BaSe is a wide-gap material with a forbidden gap of 3.7 eV. Li2CdGeSe4 possesses a forbidden gap of around 2.5 eV. What is the forbidden gap of Na6ZnSe4? It is 3.0 eV. It takes around 4.9 eV to lift an electron across the forbidden gap of RbSc(SeO3)2. Tl2Hg3Se4 has a 1.57 eV forbidden gap. Li2In2SiSe6 has a 2.54 eV forbidden gap.